Sr(RuO₃)₂
Band gap: 0.4 eV

SrLa₂Ti₃O₁₀
Band gap: 3.14 eV